BaRh₂
Bandgap: 0 eV

LiRh
Bandgap: 0 eV

RhY₃
Bandgap: 0 eV

B₄NdRh₄
Bandgap: 0 eV

CeRh₃C
Bandgap: 0 eV

RhSe₃
Bandgap: 0.7 eV